Ca2SnO4 has an energy gap of approximately 5.05 eV. The energy gap of Si2Al4O4N4 is 5.0 eV. The energy gap of Lu2SiO5 is approximately 6.6 eV. The conduction band of BaSnO3 lies around 3.1 eV above its valence band. Consider CaGdAlO4, which has an energy gap of approximately 4.5 eV. The valence and conduction bands of Ba2CoO2Ag2Se2 are separated by 1.49 eV. The accepted value for the energy gap of Sr2CuO3 is approximately 1.5 eV. The energy gap of Cd2BiVO6 (2.78 eV) is narrower than that of SrTiO3 (3.2 eV). Sr2CaWO6 exhibits an energy gap of 3.6 eV.